TlSbP2S6 has an energy gap of approximately 2.34 eV.

Ag2SrGeS4 is a semiconductor whose energy gap is approximately 1.73 eV.